Bi4Br3IO4 has a 2.02 eV energy gap.

The accepted value for the energy gap of thallium monobromide (TlBr) is about 2.68 eV.

Take the energy gap of Cs2AgBr2I to be about 3.53 eV.

Potassium hexabromotellurate's energy gap is 2.17 eV.

Magnesium dibromide (MgBr2) exhibits an energy gap of 8.2 eV.

Cs2NaLu0.995Ce0.005Br6 possesses an energy gap of approximately 6.46 eV.